For SrScCuS3, Eg = 2.24 eV.

SrY2S4 has a 3.1 eV band gap.

Sr2CaMoO6 has a wider band gap (2.7 eV) than SrZn2P2 (1.7 eV).

Sr2ZnTeO6 has a band gap of around 4.14 eV.

Sr2MnGe2O7 exhibits a band gap of approximately 3.5 eV.

It takes 2.97 eV to lift an electron across the band gap of Sr2V2O7.

Ba1.25Sr0.75ZnWO6 is known to have a band gap of around 3.34 eV.

With a band gap of 3.12 eV, Ba2SrSc2Cu2S2O5 is a wide-gap material.

Sr3Ti2O5F4 is known to have a band gap of 3.51 eV.